Silicon triboride (SiB3) is a semiconductor. Its bandgap is 2.0 eV. For terbium dodecaboride, the bandgap is zero. What is the bandgap of LuB2C2? It has none, as it is a metal. For YNi4B, the bandgap is zero. Pb2BO3Br's bandgap is about 3.33 eV. The bandgap in (K3I)SmB12(GaS4)3 amounts to around 2.35 eV.